Gd2TiZnO6
Bandgap: 3.8 eV

Gd2Ti2O7
Bandgap: 3.5 eV